The band gap is 3.4 eV in lead hafnate, against 0.2 eV in lanthanum titanium trioxide (LaTiO3). The band gap of samarium cuprate is 1.2 eV. How wide is the band gap in KBiFe2O5? It's 1.6 eV.